Reported measurements

Researchers measured BiSCl (Pnma, powder, 298 K) and found that its formation enthalpy is -208 kJ/mol. When BiSeI (Pnma, at 298 K, by electromotive force measurements) is measured, the formation enthalpy is -103 kJ/mol. Researchers measured MgAl2Cu (Cmcm) and found that its formation enthalpy is -63 kJ/mol. Researchers measured Al3V (I4/mmm, 298 K) and found that its formation enthalpy is -111 kJ/mol. Researchers measured Cu8GeS6 (Pmn21) and found that its formation enthalpy is -433 kJ/mol. When Cs2S (Pnma, 298.15 K) is measured, the formation enthalpy is -360 kJ/mol. When ZrFe2 (Fd-3m, give or take 0.021, at 298 K, from a review of thermodynamic studies) is measured, the formation enthalpy is -75 kJ/mol. When BaH2I2O7 (C2/c) is measured, the formation enthalpy is -1320 kJ/mol. When LiOH (P4/nmm, powder, 298.15 K) is measured, the formation enthalpy is -487 kJ/mol. When Y5Pb3 (P63/mcm) is measured, the formation enthalpy is -518 kJ/mol. When SbCl3 (Pnma) is measured, the formation enthalpy is -380 kJ/mol. Researchers measured Mg2FeH6 (Fm-3m, from the van 't Hoff equation) and found that its formation enthalpy is -232 kJ/mol.